AsI₃ has a wider band gap (2.08 eV) than In0.821Ga0.179As (0.54 eV). NbSiAs has a band gap of 0 eV. It is a metal. Ba2As1.25Bi0.75Se5 exhibits a band gap of approximately 1.37 eV. For Ar, the band gap is about 14.2 eV. What is the band gap of Ca₁₂Al₁₄O₃₃? It is 7.0 eV.